What is the band gap of CFe2Si2Y2? It has none, as it is a metal. SiC (α) is a semiconductor whose band gap is around 3.0 eV. Rb2HC3N3O3 is a wide-gap material whose band gap is approximately 4.96 eV. For Cr3C2, the band gap is zero.